S
Forbidden gap: 2.6 eV

Sn₂S₃
Forbidden gap: 1.1 eV

Cu2CdGeS2.4Se1.6
Forbidden gap: 1.75 eV

ScTlS₂
Forbidden gap: 1.51 eV

CuRh₂S₄
Forbidden gap: 0 eV

CuIr₂S₄
Forbidden gap: 0.15 eV

K₂Ag₂Sn₂S₆
Forbidden gap: 2.43 eV

Cu1.85Zn0.66Cd0.44SnS4.1
Forbidden gap: 1.41 eV

Li₂ZnGeS₄
Forbidden gap: 4.07 eV

CdIn₂S₄
Forbidden gap: 2.28 eV